Take the band gap of LiVO3 to be 3.1 eV.

AgLu(MoO4)2's band gap is approximately 3.08 eV.